The conduction band of zinc hydroxide fluoride lies about 3.6 eV above its valence band.

The accepted value for the band gap of lutetium lithium fluoride (LiLuF4) is 11.0 eV.

The conduction band of potassium fluoride (KF) lies approximately 10.8 eV above its valence band.

Another example is manganese difluoride (MnF2), with a band gap of 9.0 eV.

$E_g$(KCdCO3F) = 5.11 eV.

The band gap of lanthanum fluorosulfide is 2.8 eV.

Going from LaS0.108Se0.892F to Na3Sn2ClF6, the band gap rises from 2.23 eV to 3.88 eV.

RbCdCO3F has a 5.35 eV band gap.

For Ba2InO3F, $E_g$ = 4.28 eV.